Gap
- GdV₂BiO₈: 2.6 eV
- Gd₂Ti₂O₇: 3.5 eV